The band gap of Ca4Bi6O13 is 2.82 eV.

The valence and conduction bands of GAG (Gd3Al5O12) are separated by 5.87 eV.

BiCuOS0.5Se0.5 (Eg = 0.89 eV) is a semiconductor.

CaFeOS's band gap is 1.43 eV.

Take the band gap of Ti0.77Ge0.23O2 to be 3.03 eV.

For RbSc(SeO3)2, Eg = 4.9 eV.

The band gap of dibismuth trimolybdenum dodecaoxide (Bi2Mo3O12) (2.88 eV) is narrower than that of Ca0.999Eu0.001MgSi2O6 (7.9 eV).

Another example is barium zirconium oxide (BaZrO3), with a band gap of 5.3 eV.

La3InO is a metallic conductor, and has no band gap.